Measured properties

Experiments find that Sc2GeO5 (C2/c) has a unit cell of 12.69 Å³ per atom.
Experiments find that Rb2WO4 (C2/m, powder) has a unit cell of a = 12.841 Å, b = 6.285 Å, c = 7.854 Å.
Experiment gives C8H9 (C2/c, 123 K) a unit cell of 8.36 Å³ per atom.
Experiment gives CuBiS2 (Pnma, powder) a unit cell of a = 6.141 Å, b = 3.919 Å, c = 14.524 Å.
Experiments find that Nb2O2F3 (C2/c, 296 K) has a unit cell of 12.79 Å³ per atom.
Experiments find that CsHS (I4/m, powder) has a unit cell of a = 8.202 Å, c = 9.024 Å.
Experiment gives Cs3Mo2BrO7 (P63/mmc, 293 K) a unit cell of a = 6.399 Å, c = 16.487 Å, 22.49 Å³ per atom.
Experiments find that CeCoSi3 (I4mm) has a unit cell of a = 4.135 Å, c = 9.567 Å.
Experiments find that Sr2YFe3O8 (P4/mmm) has a unit cell of a = 3.875 Å, c = 11.675 Å, 12.52 Å³ per atom.
Experiments find that DyRh6Ge4 (P-6m2) has a unit cell of a = 7.147 Å.
Experiments find that CsDy2Ag3Te5 (Cmcm, 293 K) has a unit cell of a = 4.523 Å, b = 16.286 Å, c = 18.471 Å, 30.92 Å³ per atom.
Experiments find that NaYbP2O7 (P21/c, 293 K) has a unit cell of 13.67 Å³ per atom.
Experiment gives NbF5 (C2/m, 100 K) a unit cell of a = 9.486 Å, b = 14.297 Å, c = 4.989 Å.
Experiment gives InBF4 (Pnma) a unit cell of a = 9.173 Å, b = 5.727 Å, c = 7.349 Å, 16.09 Å³ per atom.
Experiments find that LaMnGe (P4/nmm) has a unit cell of c = 7.425 Å.
Experiments find that Al2ZnO4 (Fd-3m) has a unit cell of a = 8.091 Å, 9.46 Å³ per atom.
Experiments find that LiNbS2 (P63/mmc) has a unit cell of a = 3.331 Å, c = 12.9 Å, 15.49 Å³ per atom.
Experiments find that NaMg3AlMo5O20 (P-1) has a unit cell of 13.68 Å³ per atom.
Experiments find that BaSe3 (P-421m, powder) has a unit cell of a = 7.28 Å, c = 4.25 Å.
Experiment gives CuAlS2 (I-42d) a unit cell of a = 5.31 Å, c = 10.42 Å.
Experiment gives Ca3Fe2Si3O12 (Ia-3d) a unit cell of a = 12.058 Å, 10.96 Å³ per atom.
Experiments find that Ba7Ge39 (Cmc21, 295 K) has a unit cell of a = 29.573 Å, b = 11.223 Å, c = 12.799 Å, 23.09 Å³ per atom.
Experiments find that AgBiI4 (Fd-3m) has a unit cell of a = 12.223 Å.
Experiment gives NH8CuC3O6 (P-1, 293 K) a unit cell of 9.22 Å³ per atom.
Experiments find that KAsO3 (P21/c, 100 K) has a unit cell of 17.18 Å³ per atom.
Experiment gives AuCl3 (P21/c) a unit cell of a = 6.57 Å, b = 11.04 Å, c = 6.44 Å.
Experiments find that Rb5ThP3S12 (P21/c, 163 K) has a unit cell of 28.06 Å³ per atom.
Experiments find that Nb2As0.6S0.4C (P63/mmc, 293 K) has a unit cell of a = 3.317 Å, c = 11.749 Å.
Experiment gives Ba3WO5Cl2 (Cmcm) a unit cell of a = 5.796 Å, b = 13.825 Å, c = 11.469 Å.
Experiment gives Rb2ThSi3O9 (P63/m, 293 K) a unit cell of a = 7.306 Å, c = 10.604 Å, 16.34 Å³ per atom.
Experiment gives NaBH3C6F5 (P21, 173 K) a unit cell of 11.77 Å³ per atom.
Experiments find that LaRuSi3 (I4mm, powder, tetragonal BaNiSn3 type) has a unit cell of a = 4.26 Å, c = 9.938 Å.